Dimanganese phosphide is a metal, with no band gap.

Ruthenium tetraphosphide possesses a band gap of about 0.38 eV.